Experimental results

[measured] YAl2 (Fd-3m, polycrystal, 873 K): Maximum solid solubility of Zr in cubic YAl2 at 873 K, in atomic percent of all atoms. Zr mainly replaces Y: the saturated phase is Al 64.76, Y 25.98, Zr 9.25 at.%, in equilibrium with ZrAl2 and ZrAl3: value = 9.25 at.% Zr